Band gap
- K2Pb3C3O9F2: 4.32 eV
- Th2C3: 0 eV
- C18H42Bi2I9N3: 2.02 eV
- KSrCO3F: 6.36 eV
- Nb6C5: 0 eV
- C2CoTh: 0 eV